Some typical values of the band gap are 4.56 eV for Y4AlSiNO8, 1.16 eV for Al0.4Ga0.6Sb, 0 eV for Zr3Al and 0 eV for Al6Re.